The band gap is 5.47 eV for C (diamond), 3.9 eV for C14H10, 0 eV for PuB2C, 0 eV for V2AlC, 0 eV for Mo2GaC and 0 eV for Y2C.